| Crystal | Band gap (eV) |
|---|---|
| CdSnSBr2 | 2.72 |
| tin(IV) oxide (SnO2) | 3.6 |
| SnS0.34Se1.66 | 1.41 |
| SnS0.8Se1.2 | 1.53 |
| Pb0.8Sn0.2Te | 0.2 |
| RbSn2Br5 | 3.08 |